How wide is the band gap in potassium calcium niobate (KCa2Nb3O10)? It's 3.5 eV. Nb5Sb4 is a metal (Eg = 0 eV). The accepted value for the band gap of GaNb4Se8 is 0.12 eV. HfNb is a metal (Eg = 0 eV).